Rb2Hg6S7 has a band gap of 1.55 eV. Rb2SnBr3Cl3 exhibits a band gap of 3.14 eV. RbH has a 4.91 eV band gap. The band gap of Rb4GeP4Se12 (2.0 eV) is narrower than that of Rb2Sn2S8 (2.16 eV). For RbZnAgS2, the band gap is 2.05 eV. The valence and conduction bands of RbZn2BBr2O3 are separated by around 5.79 eV. Rb2Hg3Sn2S8 is a semiconductor with a band gap of 2.4 eV. For RbZn2BO3Cl2, $E_g$ = 6.26 eV. For RbWTaO6, $E_g$ = 3.8 eV.